The accepted value for the bandgap of tin selenohypodiphosphate is about 1.73 eV.

E_g(Ga0.2In0.8P) = 1.54 eV.

The bandgap in EuMn2P2 amounts to about 0.68 eV.

Boron monophosphide (E_g = 2.0 eV) is a semiconductor.

Tungsten monophosphide is a metal (E_g = 0 eV).

MoNiP is a metallic conductor, and has no bandgap.

Going from BaNb2P2O11 to lithium hexathiohypodiphosphate (Li4P2S6), the bandgap rises from 3.55 eV to 3.74 eV.

Consider yttrium monophosphide, which has a bandgap of 1.0 eV.

For YFe4P12, the bandgap is zero.